Indium metal (In) has a bandgap of 0 eV. It is a metal. How wide is the bandgap in InPS₄? It's 3.44 eV.